Take the band gap of CuIn3Se5 to be 1.21 eV. The accepted value for the band gap of MnCu2GeSe4 is around 1.48 eV. Another example is K2Cu2Sn2Se6, with a band gap of 1.04 eV. Cu3Sn is a metal, with no band gap.